The band gap in As0.7P0.3 amounts to 0.28 eV.

What is the band gap of GaAs? It is 1.42 eV.